For Ba2InO3F, the band gap is 4.28 eV. It takes around 7.52 eV to lift an electron across the band gap of BaAlBO3F2. The band gap in Ba2B5O9Cl amounts to about 6.56 eV. Ba2ScTaO6 is a wide-gap material with a band gap of about 4.66 eV. How wide is the band gap in BaTiS3? It's around 0.3 eV. The conduction band of BaMoO4 lies 4.43 eV above its valence band. Ba0.4Sr0.6Nb2O6 has a wider band gap (3.35 eV) than BaZnSnS4 (3.25 eV). The band gap of BaV2SeO8 is about 2.13 eV. BaBiSe3 is characterized by a band gap of approximately 0.9 eV.